[experimental] Zn0.8Cu0.2Cr2O4 (Fd-3m, cubic spinel, 295 K): unit cell = a = 8.324 Å
[experimental] C18H11Cl (P21/c, 293 K): unit cell = a = 10.775 Å, b = 14.371 Å, c = 8.067 Å
[experimental] FeH4(ClO)2 (C2/m, powder, 298 K): unit cell = a = 7.352 Å, b = 8.561 Å, c = 3.637 Å
[experimental] Ba2ZrO4 (I4/mmm): unit cell = a = 4.205 Å, c = 13.587 Å, 17.16 Å³ per atom
[experimental] LaRu4P12 (Im-3, filled skutterudite, 300 K): unit cell = a = 8.061 Å
[experimental] ICl3 (P-1): unit cell = 30.47 Å³ per atom
[experimental] Fe4Ta2O9 (P-3c1, powder, trigonal corundum-derived, 296 K): unit cell = a = 5.232 Å, c = 14.238 Å
[experimental] MnSiC5Cl3O5 (P21/c, 102 K): unit cell = 18.20 Å³ per atom
[experimental] AlB6H21C6N2O13 (Cc, 293 K): unit cell = 9.49 Å³ per atom
[experimental] Ca4Al6O13 (I-43m): unit cell = a = 8.86 Å, 15.12 Å³ per atom
[experimental] CeIr2Sn2 (P4/nmm, polycrystal): unit cell = c = 10.044 Å
[experimental] Cs2MgP4H8O16 (P-1, 173 K): unit cell = 12.67 Å³ per atom